How wide is the gap in Sr₂ZnSn₂OS₆? It's 3.52 eV.

The gap is 2.23 eV in LiCu₃TiS₄, against 2.04 eV in K₂TiCu₂S₄.

How wide is the gap in Cu2Sn0.5Si0.5S3? It's 1.4 eV.

For SrTb₂S₄, the gap is about 2.88 eV.

Sr2F2Bi0.667S2 is a semiconductor with a gap of 1.85 eV.